Nb3Sb is metallic, so its band gap is 0 eV.

The valence and conduction bands of U3Ni3Sb4 are separated by 0.27 eV.

Rb4CuSb2Cl12 is a semiconductor. Its band gap is about 0.9 eV.

CrSbSe3 ($E_g$ = 0.7 eV) is a semiconductor.

For Ga0.75In0.25Sb, the band gap is 0.5 eV.

K6Sb12O18(SbS3)2 has a 2.25 eV band gap.

Gd2FeSbO7's band gap is around 2.15 eV.

Consider Sb0.4Bi0.6SeI, which has a band gap of 1.34 eV.

InSbMoO6 has a wider band gap (2.9 eV) than Li3Sb (hexagonal) (1.0 eV).